Cs2SnCl6 is characterized by a bandgap of about 3.9 eV.

The accepted value for the bandgap of Rb2SnCl6 is 4.42 eV.